In the laboratory, Ca0.896Fe0.104O (Fm-3m) shows a unit cell of a = 4.77 Å.